{"formula": "AlSb (F-43m): Al fraction x in AlxGa1-xSb below which the lowest band gap is direct (the indirect gap of AlSb turns direct once about 75% of the Al is replaced by Ga)", "source": "lab-measured", "value [Al mole fraction]": 0.25}